Table 8. Band-gap energy of some solids
Material	Eg (eV)
CuAl0.5Ga0.5O2	2.84
Ni3Ga	0
HgGaInS4	2.41
Zn0.76Ga0.24N0.24O0.76	2.83
GaSe0.32Te0.68	1.77
Li0.6Ag0.4GaS2	3.4